Some typical values of the band gap are 0 eV for uranium rhodium germanide, 0 eV for UFe₂Ge₂, 0 eV for UPtGa, 0 eV for uranium dialuminide, 0 eV for UPt₃ and 0 eV for UIn₃.